Table 8. Band gap of some solids
Material	E_g (eV)
CrTaO4	2.82
CrSi2	0.35
ErCrO3	3.28
CrO3	2.0
CrB	0
Cr5Si3	0
CrSiTe3	0.4
LaCrO3	3.21
TbCrO3	3.27
CrTa3S6	0